| composition | unit cell, lab-measured |
|---|---|
| Nb2Ni4O9 (Pbcn) | a = 8.769 Å, b = 5.054 Å, c = 14.304 Å, 10.57 Å³ per atom |
| AlCuO2 (R-3m, powder) | a = 2.858 Å, c = 16.929 Å |
| TmAgSb2 (P4/nmm, polycrystal) | a = 4.253 Å, c = 10.39 Å |
| C4H5 (Pbca, 150 K) | a = 5.953 Å, b = 16.743 Å, c = 7.059 Å, 9.77 Å³ per atom |
| Na5AgGe2S7 (C2/c, 296 K) | 22.52 Å³ per atom |
| Rh2O3 (R-3c, powder) | a = 5.108 Å, c = 13.81 Å |
| SrPd5 (P6/mmm) | a = 5.411 Å, c = 4.416 Å, 18.66 Å³ per atom |
| Na4Th2Te3O15 (R-3c, 293 K) | a = 9.911 Å, c = 45.131 Å, 13.33 Å³ per atom |
| La3Ni4Ge4 (Immm) | a = 4.202 Å, b = 4.217 Å, c = 24.031 Å |
| EuGa4 (I4/mmm, tetragonal BaAl4-type, 90 K) | a = 4.39 Å, c = 10.672 Å |
| SnSe2 (P-3m1) | c = 6.09 Å |
| FeCu2H8C12N8 (P-1, 293 K) | 12.06 Å³ per atom |